Table 4. Bandgap of some solids
Material	E_g (eV)
strontium titanate (SrTiO3)	3.2
Sr3Fe2Cl2O5	2.2
strontium monoselenide	3.81
Sr2Cu(ClO)2	2.0